| Compound | Forbidden gap (eV) |
|---|---|
| YbInCu4 | 0 |
| YbMnO3 | 1.35 |
| ZnSnP2 (chalcopyrite) | 1.66 |
| Cs2ZnGe3Te8 | 1.07 |